With a band gap of approximately 4.1 eV, K3Ta3Si2O13 is a wide-gap material. Cs1.96K0.04AgBiBr6 has a band gap of about 1.75 eV. KInSn2S6 is known to have a band gap of 2.17 eV. KNb3O8 possesses a band gap of 3.7 eV. For KAg2PS4, E_g = 2.92 eV. IrZn2 has no band gap: it is a metal.